Take the band gap of silver(I) selenite (Ag₂SeO₃) to be around 3.72 eV.

The band gap in Ge(SeO₃)₂ amounts to 5.27 eV.

The band gap of barium triselenide (BaSe₃) (1.6 eV) is narrower than that of strontium monoselenide (3.81 eV).

Consider SrZnSiSe₄, which has a band gap of 1.93 eV.

The band gap of FeNb₄Se₈ is 0 eV, as it is metallic.

How wide is the band gap in Ba₃In₂Cu₂Se₂O₅? It's 1.32 eV.

Iron diselenide (FeSe₂) and Hg₃AsSe₄I have band gaps of 0.9 and 2.13 eV, respectively.

What is the band gap of KBiSe₂ (alloy)? It is around 0.84 eV.